| Material | Bandgap (eV) |
|---|---|
| Bi0.5Y0.5VO4 | 2.7 |
| ErV2BiO8 | 2.63 |
| BiOI | 1.79 |
| Bi2Pt | 0 |
| SrBiClO2 | 3.5 |
| BiSI | 1.63 |